Forbidden gap
- BaFe2Se3: 0.25 eV
- Sn3Se5S: 1.41 eV
- Tb4O4Se3: 1.38 eV
- SnS1.7Se0.3: 1.87 eV
- CsHgGdSe3: 2.54 eV
- Sr2SnSe3F2: 2.24 eV
- SnS1.25Se0.75: 1.71 eV
- Tl2In2SeS3: 2.19 eV
- Cs3AuP2Se8: 2.24 eV
- Na2In2GeSe6: 2.47 eV